B4Rh4Tm is a metal, with no gap.

Another example is NaRhO2, with a gap of 1.8 eV.

LaRhIn5 has a gap of 0 eV. It is a metal.

YRh4B4 is a metal (E_g = 0 eV).

For ZnRh2O4, the gap is about 2.2 eV.

Sr3B6Rh8 is metallic, so its gap is 0 eV.

For PdRhO2, the gap is zero.

The gap of RhZr is 0 eV, as it is metallic.

URhGa is a metallic conductor, and has no gap.

CeBRh3 is a metal (E_g = 0 eV).